BaPS3
Bandgap: 4.3 eV

Nb2P5
Bandgap: 0 eV